The band gap is 0 eV for Cu3Pt, 0.52 eV for CuAuSe4, 0 eV for Cu0.7Zn0.3, 2.1 eV for CuGa0.3Al0.7O2, 1.21 eV for CuIn3Se5 and 1.32 eV for CuIn5Se8.